UNi2Ga has no band gap: it is a metal.

Another example is GaAs0.5Sb0.5, with a band gap of about 0.81 eV.

YGG exhibits a band gap of 6.6 eV.

For Ga0.938In0.062As0.059Sb0.941, the band gap is 0.64 eV.

Another example is In0.8Ga1.2HgSe4, with a band gap of about 1.89 eV.

Indium gallium zinc oxide (InGaZnO4) and strontium gallate have band gaps of 3.5 and 4.7 eV, respectively.

Chromium gallium carbide is metallic, so its band gap is 0 eV.

Zinc gallium telluride (ZnGa2Te4) is known to have a band gap of around 1.35 eV.

Al0.2Ga0.8Sb is a semiconductor whose band gap is approximately 0.94 eV.